KNO3 (Pnma) | experimental | elastic constant C12 10.96 GPa
GaN0.99O0.01 (P63mc, doped, wurtzite, 293 K) | experimental | elastic constant C12 136.7 GPa
Fe0.562Ni0.438 (Fm-3m) | experimental | elastic constant C12 142 GPa
NaF (Fm-3m, at 300 K, on a single crystal) | experimental | elastic constant C12 24.6 GPa
Si(NiO2)2 (Pnma, 293 K) | experimental | elastic constant C12 113 GPa
GaAs (F-43m) | experimental | elastic constant C12 53 GPa
PbTe (Fm-3m, 10 K) | experimental | elastic constant C12 4.38 GPa
EuS (Fm-3m) | experimental | elastic constant C12 11 GPa
V3Si (Pm-3n, 77 K) | experimental | elastic constant C12 151 GPa
Fe0.208Ni0.792 (Fm-3m) | experimental | elastic constant C12 143 GPa
GaSb (F-43m, 298 K) | experimental | elastic constant C12 40.33 GPa
Hf (P63/mmc) | experimental | elastic constant C12 77 GPa